Laboratory data

According to lab measurements, LaNbO4 (C2/c, powder) has a unit cell of c = 5.203 Å.